U2SnRh2 is a metal, with no band gap. USi3 has a band gap of 0 eV. It is a metal. Consider U3F12(H2O), which has a band gap of 3.8 eV. For U3Ni3Sb4, $E_g$ = 0.27 eV.